According to lab measurements, NaAlSi (P4/nmm, tetragonal anti-PbFCl type, calorimetric) has a Debye temperature of 385 K.

According to lab measurements, Mn (I-43m) has a Debye temperature of 410 K.

According to lab measurements, HfGeIr (Pnma, polycrystal, calorimetric) has a Debye temperature of 301 K.

According to lab measurements, SrNi5As3 (Cmcm, orthorhombic LaCo5P3-type, calorimetric) has a Debye temperature of 338 K.

In the laboratory, Al2SiO5 (Pnma, calorimetric) shows a Debye temperature of 900 K.